Rb2LiVO4 and LiMgP0.83V0.17O4 have forbidden gaps of 3.8 and 3.9 eV, respectively. Li0.1Zn0.9Ge1.1Ga0.9N3 has a forbidden gap of around 3.1 eV. LiPd2Ge has a forbidden gap of 0 eV. It is a metal. It takes approximately 3.15 eV to lift an electron across the forbidden gap of Li2CdGeS4. With a forbidden gap of around 3.6 eV, lithium aluminum selenide (LiAlSe2) is a wide-gap material. Li6PS5I possesses a forbidden gap of about 3.91 eV. With a forbidden gap of around 1.36 eV, Li2CoSn3S8 is a semiconductor. For lithium ditungstate (Li2W2O7), the forbidden gap is 4.03 eV. Another example is LiSi2N3, with a forbidden gap of about 6.4 eV.